The band gap in silicon(IV) oxide amounts to about 9.0 eV.

How wide is the band gap in neodymium hafnium oxide (Nd2Hf2O7)? It's 5.0 eV.

It takes approximately 3.06 eV to lift an electron across the band gap of praseodymium orthovanadate (PrVO4).

The band gap in GaFeO3 amounts to about 2.7 eV.